| Crystal | Band-gap energy (eV) |
|---|---|
| Ba₂ScSbO₆ | 4.2 |
| La(OH)SO₄ | 5.18 |
| CeNiAsO | 0 |
| BiMn₂O₅ | 1.2 |
| Fe₂Mo₃O₈ | 1.0 |
| plumbic oxide (PbO₂) | 1.7 |